It takes around 1.29 eV to lift an electron across the band gap of Cs2SnI5.28Br0.72. Arsenous iodide is a semiconductor. Its band gap is 2.08 eV.